LaS0.254Se0.746F has an energy gap of around 2.28 eV. Zirconium trisulphide has a 2.1 eV energy gap. The energy gap in stannous sulfide (SnS) amounts to 1.08 eV. SrGe₂O₃S₂'s energy gap is around 3.73 eV. Copper tungsten sulfide (Cu₂WS₄) has a wider energy gap (2.1 eV) than CsCuZrS₃ (1.42 eV). The conduction band of Sr₂InO₃CuS lies around 2.29 eV above its valence band. Rb₂TiCu₂S₄ is a semiconductor. Its energy gap is approximately 2.19 eV. The energy gap of tin(IV) sulfide (SnS₂) is 2.2 eV. $E_g$(AgInS₂ (chalcopyrite)) = 1.9 eV.